Band gap
- Li2Ga2GeS6: 3.51 eV
- Zn0.9Mn0.1Ga2Se4: 2.34 eV
- GaAs0.4P0.6: 2.1 eV
- Cu2Ga2.4ZnS5.6: 2.3 eV